CsCuZrS3 (Cmcm, 293 K) was studied experimentally, and its unit cell equals b = 15.347 Å. Cr2.97Fe0.03Si (Pm-3n, doped, A15 cubic) was studied experimentally, and its unit cell equals a = 4.555 Å. As measured, NaGdO2 (I41/amd) is found to have a unit cell of a = 4.661 Å, c = 10.519 Å, 14.28 Å³ per atom. As measured, P2H18C4N2O9 (P-1) is found to have a unit cell of 8.70 Å³ per atom. As measured, CaMn6.8Co0.2O12 (Im-3, 295 K) is found to have a unit cell of a = 7.365 Å. ZrC0.74O0.14 (Fm-3m) was studied experimentally, and its unit cell equals a = 4.679 Å. As measured, Co3O4 (Fd-3m, powder) is found to have a unit cell of a = 8.07 Å. Cd0.85Zn0.15S (P63mc) was studied experimentally, and its unit cell equals a = 4.121 Å, c = 6.611 Å. H4C2N3O (P21/c, 293 K) was studied experimentally, and its unit cell equals 8.23 Å³ per atom. As measured, ErB4Rh4 (I41/acd) is found to have a unit cell of a = 7.461 Å, c = 14.804 Å, 11.45 Å³ per atom. As measured, C10H10Cl4N2Pd (C2/m, 298 K) is found to have a unit cell of 11.72 Å³ per atom. As measured, Zn4B6O13 (I-43m, 280 K) is found to have a unit cell of a = 7.476 Å, 9.08 Å³ per atom.